Sr₂V₂Se₃O₁₃'s band gap is 2.96 eV. Disilver carbonate (Ag₂CO₃) (E_g = 2.5 eV) is a semiconductor.